{"formula": "BaLa3(NiO4)2 (I4/mmm, 303 to 1273 K)", "source": "experimental", "linear thermal expansion coefficient [10⁻⁶/K]": 14}
{"formula": "BiI3 (R-3, film, rhombohedral R-3, in the basal plane, 295 to 353 K)", "source": "experimental", "linear thermal expansion coefficient [10⁻⁶/K]": 31}
{"formula": "CuInTe2 (I-42d, 300 K)", "source": "experimental", "linear thermal expansion coefficient [10⁻⁶/K]": 8.6}
{"formula": "Be3Al2(SiO3)6 (P6/mcc, 300 K)", "source": "experimental", "linear thermal expansion coefficient [10⁻⁶/K]": 0.7}
{"formula": "MgSiO3 (Pbca, powder, 293 to 1094 K)", "source": "experimental", "linear thermal expansion coefficient [10⁻⁶/K]": 11}
{"formula": "MgSO4 (Pnma, powder, along b, 300 K)", "source": "experimental", "linear thermal expansion coefficient [10⁻⁶/K]": 27}
{"formula": "In0.96Ag3.04 (P63/mmc, 343 to 523 K)", "source": "experimental", "linear thermal expansion coefficient [10⁻⁶/K]": 19}
{"formula": "BaAlBO3F2 (P-62c, in the basal plane, 303 to 1073 K)", "source": "experimental", "linear thermal expansion coefficient [10⁻⁶/K]": 6.3}